formula, source, Poisson's ratio
"B4C (R-3m, polycrystal)", lab-measured, 0.16
"VN (Fm-3m, film)", lab-measured, 0.26
Lu3Al5O12 (Ia-3d), lab-measured, 0.25
NbSi2 (P6422), lab-measured, 0.18
Tb (P63/mmc), lab-measured, 0.26
HfC (Fm-3m), lab-measured, 0.16
"La2.5Ho0.5NbO7 (Cmcm, 97.1% dense)", lab-measured, 0.24